Values from experiment

formula & method & Néel temperature [K] \\
\hline
SmFeAsO (P4/nmm, of the Fe moments, in an orthorhombic distortion of the structure, by muon spin relaxation, on a polycrystal, for Fe) & experiment & 135.3 \\
Sr3NiIrO6 (R-3c, roughly, by neutron diffraction, on a powder) & experiment & 75 \\
K2V3O8 (P4bm) & experiment & 4 \\
EuRh3Ge7 (R-3c, by magnetisation and heat capacity, on a polycrystal) & experiment & 20 \\
SrV3O7 (Pnma) & experiment & 35 \\
LaFeO3 (Pnma, roughly, by differential thermal analysis, on a polycrystal) & experiment & 742 \\
DyAlGe (Cmcm, by magnetisation and heat capacity, on a single crystal) & experiment & 30.5 \\
CeSbTe (P4/nmm, by magnetic susceptibility, on a single crystal) & experiment & 2.75 \\